NaBa4Ge3S10Cl is a wide-gap material. Its bandgap is 3.49 eV.

Sodium tetrathiovanadate is a semiconductor. Its bandgap is around 2.1 eV.

The conduction band of NaYbSe2 lies 1.9 eV above its valence band.

The bandgap of sodium hexatitanate (Na2Ti6O13) is approximately 3.5 eV.